Experimental results

CsCl (Pm-3m, 298 K): relative change of the thermal conductivity per GPa of pressure (positive for a rise), near ambient pressure, from measurements up to 1.7 GPa at about 298 K | measured | value 41 %/GPa